Values from experiment

By experiment, one obtains for Fe2O3 (Ia-3, film) a unit cell of a = 9.393 Å.
By experiment, one obtains for C8H10NO3 (P-1, 293 K) a unit cell of 9.45 Å³ per atom.
By experiment, one obtains for NdLi0.44Sn2 (Cmcm, 200 K) a unit cell of a = 4.491 Å, b = 17.384 Å, c = 4.408 Å.
By experiment, one obtains for DyRuAsO (P4/nmm) a unit cell of c = 8.05 Å.
Measurements on Ca2CrOsO6 (P21/c, powder, 10 K) yield a unit cell of a = 5.351 Å, b = 5.456 Å.
Measurements on SrCr2As2 (I4/mmm) yield a unit cell of a = 3.918 Å, c = 13.05 Å.
Measurements on Zn0.8Fe0.2Cu2GeSe4 (I-42m) yield a unit cell of a = 5.604 Å, c = 11.066 Å.
By experiment, one obtains for RbOs2O6 (Fd-3m, beta-pyrochlore, 300 K) a unit cell of a = 10.114 Å.
Measurements on DyAl2Si2 (P-3m1) yield a unit cell of a = 4.185 Å, c = 6.569 Å, 19.93 Å³ per atom.
By experiment, one obtains for SbCS3NF6 (P-1, 173 K) a unit cell of 16.53 Å³ per atom.
Measurements on CsNbF6 (R-3) yield a unit cell of a = 7.866 Å, c = 8.162 Å, 18.22 Å³ per atom.
By experiment, one obtains for CdPtF6 (R-3) a unit cell of a = 5.118 Å, c = 14.623 Å, 13.82 Å³ per atom.
By experiment, one obtains for BaCaSiO4 (P63mc) a unit cell of a = 11.019 Å, c = 7.016 Å, 13.17 Å³ per atom.
Measurements on C3H2 (P21/c, 293 K) yield a unit cell of 9.61 Å³ per atom.
Measurements on C2H6O4N5 (P-1, 173 K) yield a unit cell of 9.45 Å³ per atom.
Measurements on Ba2YIr0.9Sb0.1O6 (Fm-3m, cubic double perovskite, 300 K) yield a unit cell of a = 8.356 Å.
Measurements on BiC6O6F9 (P21/c, 173 K) yield a unit cell of 13.24 Å³ per atom.
Measurements on NaMgF3 (Pnma, 4 K) yield a unit cell of a = 5.481 Å, b = 7.633 Å, c = 5.329 Å, 11.15 Å³ per atom.
Measurements on Mo0.3Ta0.7Se2 (R3m, 3-layer polytype) yield a unit cell of a = 3.396 Å, c = 19.15 Å.
By experiment, one obtains for C7H12Cl6N6O6 (C2, 295 K) a unit cell of a = 17.865 Å, b = 8.465 Å, c = 6.117 Å.
By experiment, one obtains for Ge2W (I4/mmm, powder) a unit cell of a = 3.32 Å, c = 8.192 Å.
By experiment, one obtains for CuC3N7H2 (P21/c, 296 K) a unit cell of 10.47 Å³ per atom.
Measurements on LiSr0.995Eu0.005H3 (Pm-3m) yield a unit cell of a = 3.835 Å.
By experiment, one obtains for BaBiIO2 (Cmcm) a unit cell of a = 6.049 Å, b = 14.022 Å, c = 5.821 Å, 24.69 Å³ per atom.